For Cu3PS3Se, E_g = 2.06 eV. The forbidden gap of YbCu2Ge2 is 0 eV, as it is metallic.